The band gap is 2.12 eV for PbHg3Ti4O12, 2.84 eV for HgGa2S4, 1.17 eV for Hg2GeSe4, 0 eV for Hg4Na, 1.75 eV for RbHgSbSe3, 2.4 eV for Cs2HgSe2(H2O)2, 0 eV for RbHg, 1.55 eV for Rb2Hg6S7, 1.9 eV for AgHgAsS3 and 3.5 eV for Hg2Cl2.